Table 3. Bandgap of some solids
Material	Eg (eV)
MnU6	0
Cu3V2O8	2.0
V2Zn3O8	2.96
Na3VS4	2.1
VC	0
Ca5Mg4(VO4)6	2.59
V4O7	0.15
RhV3	0
V3As	0
ZrV2	0